| Crystal | $E_g$ (eV) |
|---|---|
| AgGaGeS₄ | 2.8 |
| Ag₂BaGeS₄ | 2.12 |
| AgTlTe₂ | 0.6 |
| YbAgGe | 0 |
| AgRhO₂ | 1.7 |
| Cs₂BiAgBr₆ | 2.19 |
| La₅Ti₂AgS₅O₇ | 2.2 |
| Ag₂SO₄ | 3.86 |
| AgMnO₂ | 1.43 |
| AgBi₂ | 0 |